Eg(CaCe₂S₄) = 2.15 eV. Eg(SrEr₂S₄) = 3.54 eV. LaFS0.25Se0.75 is known to have a bandgap of approximately 2.28 eV. LaS0.254Se0.746F's bandgap is 2.28 eV. The conduction band of Li₂CoSn₃S₈ lies 1.36 eV above its valence band. BaHf0.45Zr0.55S3 has a 1.88 eV bandgap.